Values from experiment

LiTiS2 (P-3m1, roughly, a mean between TiS₂ and LiTiS₂, from the discharge of a cell, for Li) | measured | electrode voltage 2.1 V